The accepted value for the band gap of CsSn0.28Ge0.72Br3 is around 2.3 eV. It takes 2.67 eV to lift an electron across the band gap of Cs3Bi2Br6.75Cl2.25.